NaHfCuS₃ has a band gap of about 1.5 eV. E_g(CsHf0.5W1.5O6) = 3.5 eV. GaHf₂ is metallic, so its band gap is 0 eV. BaHfN₂ is a semiconductor. Its band gap is 2.17 eV. What is the band gap of HfV₂? It has none, as it is a metal. K₃GeS₃(OH)(H₂O) (E_g = 3.7 eV) is a wide-gap material.